It takes approximately 5.76 eV to lift an electron across the bandgap of CsGeB3O7. CsPb2Cl1.77Br3.23 is characterized by a bandgap of 3.91 eV. It takes around 3.74 eV to lift an electron across the bandgap of Cs5Cu3Cl6I2. Cs2SnCl2.57Br3.43 is known to have a bandgap of around 3.51 eV. $E_g$(cesium hexachlorouranate(IV) (Cs2UCl6)) = 3.17 eV. CsGaS3 is characterized by a bandgap of about 2.78 eV.